Sr0.95Ti0.95Cu0.05O3 possesses a bandgap of 3.27 eV.

Yttrium tantalate (YTaO4) is known to have a bandgap of about 5.1 eV.

The bandgap in Lu3NbO7 amounts to 3.8 eV.

LaOCuS is known to have a bandgap of 3.1 eV.

Sodium bromate is a wide-gap material with a bandgap of about 4.85 eV.

C5H6IN3O2 is a semiconductor with a bandgap of approximately 2.53 eV.

Potassium perchlorate is an insulator. Its bandgap is 6.0 eV.

How wide is the bandgap in C30H38N2O2S2? It's around 2.52 eV.

$E_g$(yttrium oxide fluoride) = 7.2 eV.

The bandgap in Nb8Cu2O21 amounts to 1.65 eV.